Table 1. Bandgap of some solids
Material	Eg (eV)
InPb	0
In4Se3	0.65
InPS4	3.44
PrAg2In	0
InHg	0
InS	1.9
AgInO2	1.92
Ga0.6In0.4Sb	0.4
CePdIn	0
Sr2TaInO6	3.84